| Crystal | Eg (eV) |
|---|---|
| Mg₂Ge | 0.54 |
| Mg₃As₂ | 2.6 |
| Ba1.9Eu0.1MgSi2O7 | 6.89 |
| MgPtSi | 0 |